Another example is CsBa₂SnS₄Cl, with an energy gap of about 2.6 eV.

PdSn is a metal, with no energy gap.

Na₂SrSnS₄ possesses an energy gap of 3.12 eV.

$E_g$(SnS1.76Se0.24) = 1.95 eV.

SiSn₂S₄ has a wider energy gap (2.0 eV) than Ge0.825Sn0.175 (0.38 eV).

The energy gap of AuSn is 0 eV, as it is metallic.

With an energy gap of about 1.41 eV, Sn₃Se₅S is a semiconductor.

For lanthanum tristannide, the energy gap is zero.

The accepted value for the energy gap of Cs2SnBr4.25Cl1.75 is about 3.33 eV.